In the laboratory, C10H8Br2Cl2N2Pd (P-1, 150 K) shows a unit cell of 14.00 Å³ per atom. According to lab measurements, C6H7ON3 (P21/c, 293 K) has a unit cell of 9.27 Å³ per atom. In the laboratory, C20H28S4 (P-1, 293.2 K) shows a unit cell of a = 6.513 Å, b = 13.459 Å, c = 6.114 Å. In the laboratory, U3Si (I4/mcm) shows a unit cell of a = 6.033 Å, c = 8.69 Å, 19.77 Å³ per atom. In the laboratory, NdLaI4 (C2/c) shows a unit cell of c = 7.403 Å. According to lab measurements, BaSb2Se4 (P21/c) has a unit cell of 29.31 Å³ per atom. According to lab measurements, Zn2TeCl2O3 (Pccn, 123 K) has a unit cell of a = 10.447 Å, b = 15.497 Å, c = 7.647 Å, 19.34 Å³ per atom. In the laboratory, H15RhN5Cl3 (Pnma) shows a unit cell of a = 13.36 Å, b = 10.46 Å, c = 6.741 Å, 9.81 Å³ per atom. According to lab measurements, Li4HN (I41/a, 293 K) has a unit cell of a = 4.877 Å, c = 9.877 Å, 9.79 Å³ per atom. According to lab measurements, NdAlSi (I41md, 100 K) has a unit cell of a = 4.197 Å, c = 14.492 Å. In the laboratory, SbH12C6Se2Cl3 (P21/c, 120 K) shows a unit cell of 12.90 Å³ per atom. According to lab measurements, C5HCl3 (P21/c, 293 K) has a unit cell of 15.67 Å³ per atom. In the laboratory, MnBPbO4 (Pnma) shows a unit cell of a = 6.702 Å, b = 5.923 Å, c = 8.577 Å, 12.16 Å³ per atom. According to lab measurements, Bi0.8Ba0.1Pr0.1FeO3 (R3c, rhombohedral perovskite, 300 K) has a unit cell of a = 5.577 Å, c = 13.814 Å. According to lab measurements, Ba3V2S4O3 (P63, 293 K) has a unit cell of a = 10.166 Å, c = 5.931 Å, 22.12 Å³ per atom. In the laboratory, Zn4B6O13 (I-43m, powder, 300 K) shows a unit cell of a = 7.476 Å. According to lab measurements, KSnSb (P63mc) has a unit cell of a = 4.359 Å, c = 13.15 Å. In the laboratory, Ba2MgWO6 (Fm-3m) shows a unit cell of a = 8.108 Å, 13.32 Å³ per atom. In the laboratory, C26H6F4N4S4 (P-1) shows a unit cell of a = 7.758 Å, b = 7.83 Å, c = 9.406 Å. In the laboratory, Mn4SiTeBr2O7 (P21/m, 293 K) shows a unit cell of 15.41 Å³ per atom. According to lab measurements, Ti0.25Zr0.25Hf0.25Sn0.25O2 (Pbcn, alpha-PbO2 type, orthorhombic, 300 K) has a unit cell of a = 4.836 Å, b = 5.633 Å, c = 5.136 Å. According to lab measurements, C4H2O3N2F2 (P212121, 294 K) has a unit cell of a = 6.603 Å, b = 7.718 Å, c = 11.26 Å, 11.04 Å³ per atom. According to lab measurements, Eu0.884Ba0.116O (Fm-3m) has a unit cell of a = 5.187 Å. In the laboratory, TiO2 (I41/amd, nanostructure) shows a unit cell of a = 3.798 Å, c = 9.499 Å.